| Crystal | Band gap (eV) |
|---|---|
| CsSnBr0.99Cl2.01 | 2.42 |
| RbZn2BBr2O3 | 5.79 |
| CLYB | 5.7 |
| rubidium bromide | 7.4 |
| cesium silver antimony bromide (Cs2AgSbBr6) | 1.64 |
| antimony sulfide bromide | 2.22 |
| Cs2SnI3Br3 | 1.43 |
| caesium titanium bromide (Cs2TiBr6) | 1.8 |
| Pb7S2Br10 | 2.0 |
| bismuth oxybromide (BiOBr) | 2.75 |